Consider Ba2As2S4.8Se0.2, which has a band gap of around 1.92 eV. Li0.5Ag0.5GaSe2 is a semiconductor. Its band gap is about 2.2 eV. Another example is CdIn₂Se₂S₂, with a band gap of 1.95 eV. The band gap of germanium(II) selenide (1.16 eV) is narrower than that of Rb₂Ag₂GeSe₄ (1.83 eV). E_g(PbSe0.5Te0.5) = 0.3 eV. Cu1.95Zn1.00Ge0.37Si0.64Se4 is characterized by a band gap of 1.78 eV. It takes 0.75 eV to lift an electron across the band gap of Se0.5Te0.5. HfS0.8Se1.2 is a semiconductor whose band gap is around 1.54 eV. The conduction band of copper zinc germanium selenide lies around 1.63 eV above its valence band.